Ag₈GeTe₆ has a forbidden gap of approximately 0.43 eV. PbTe0.5Se0.35S0.15 is a narrow-gap material whose forbidden gap is 0.33 eV. What is the forbidden gap of CaTe? It is 4.1 eV. What is the forbidden gap of Ga2Se0.6Te2.4? It is approximately 1.2 eV.